composition, source, value [A per at.% Mg]
"Li (Im-3m, polycrystal): Change in the cubic lattice constant of bcc Li per at.% Mg, linear fit up to 20 at.% Mg with an intercept of 3.5095 A (negative means contraction)", measured, -0.0009